| Compound | Band gap (eV) |
|---|---|
| CsLaGeS4 | 3.6 |
| Cs2SnGeBr6 | 1.9 |
| caesium fluoride (CsF) | 9.9 |
| Cs6Sn2Se4(PSe5)2 | 2.09 |